For PrO2, the gap is 2.0 eV.

Zr4Rh2O has no gap: it is a metal.